Ce₃In is metallic, so its bandgap is 0 eV. The bandgap in Ce₃Sb₄Au₃ amounts to 0.07 eV.